compound	refractive index (experimental)
Fe2.9Mg0.1P2H8O12 (P21/c, at 589 nm, least principal value)	1.6
In2O3 (Ia-3, at 643.8 nm)	2.1
Zn2SiO4 (R-3, powder, at 589 nm, in the basal plane)	1.7
KTa0.86Nb0.14O3 (Pm-3m, at 1539 nm)	2.2
TeO2 (P43212, at 1060 nm, in the basal plane, 273 K)	2.2
TlInS2 (C2/c, at 1100 nm, in the basal plane, 300 K)	2.6
ScAl9N10 (P63mc, 136 nm, at 300 nm, in the basal plane)	2.4
GaP (F-43m)	3
Al1.04Fe0.01Cu0.01As0.96O4 (P3121, at 589 nm, along c)	1.6
MgO (Fm-3m, film)	1.7
TiO2 (P42/mnm, at 546 nm, along c, 293 K)	3
CdS (P63mc, at 1400 nm, along c, 295 K)	2.3